Ba2TeO has a 2.93 eV band gap. The band gap of NaRhO2 is approximately 1.8 eV. Ba0.6Sr0.4TiO3 has a band gap of 3.1 eV. AgMnO2 is a semiconductor whose band gap is approximately 1.43 eV.